Band gap
- RbCdCO3F: 5.35 eV
- Ti2SC: 0 eV
- CF0.5: 2.2 eV
- Mn3SnC: 0 eV
- MoVC: 0 eV
- Al5C3N: 2.2 eV